CsMoO2F3 (Imma) by measurement -> unit cell a = 5.492 Å, b = 6.457 Å, c = 14.124 Å, 17.89 Å³ per atom
C5H3O4 (P-1) by measurement -> unit cell 10.64 Å³ per atom
SnPd3 (Pm-3m) by measurement -> unit cell a = 3.967 Å, 15.61 Å³ per atom
C20H16CuIN6 (C2/c, 293 K) by measurement -> unit cell 10.69 Å³ per atom